It takes approximately 8.0 eV to lift an electron across the band gap of KClO₃. Take the band gap of FeVO₄ to be around 2.1 eV.